| formula | value [1e-3 A^2], measured |
|---|---|
| CoSi (P213): EXAFS Debye-Waller factor (mean-square spread of the distance, thermal plus static) of the nearest Co-Co pair at room temperature with 2% of the Si in CoSi replaced by Ge; absolute value, +/-0.2, against 3.2 in pure CoSi | 3.6 |